composition, source, unit cell
"CuBi2O4 (P4/ncc, 2 K)", lab-measured, "a = 8.499 Å, c = 5.797 Å, 14.96 Å³ per atom"
"C12H24AgI3S6 (C2/m, 290 K)", lab-measured, 12.63 Å³ per atom
Pt2Si (I4/mmm), lab-measured, "a = 3.933 Å, c = 5.91 Å"
ReSbOF10 (P2), lab-measured, 15.71 Å³ per atom
Sc2Si2O7 (C2/m), lab-measured, 11.47 Å³ per atom
Ti0.824Zr0.208Al0.968 (P4/mmm), lab-measured, c = 4.108 Å
Zn3Ag (P63/mmc), lab-measured, "a = 2.823 Å, c = 4.441 Å"
"NaAgH4C5O7 (Pbcm, 293 K)", lab-measured, "a = 8.89 Å, b = 6.243 Å, c = 14.452 Å, 11.14 Å³ per atom"
"BaFeO3 (Pm-3m, powder, cubic perovskite)", lab-measured, a = 3.97 Å
LaYbS3 (Cmcm), lab-measured, "a = 3.924 Å, b = 12.632 Å, c = 9.514 Å"
"C12H7NO3 (P-1, 293 K)", lab-measured, 10.20 Å³ per atom
Lu2Si5Ru3 (P4/mnc), lab-measured, "a = 10.611 Å, c = 5.573 Å, 15.69 Å³ per atom"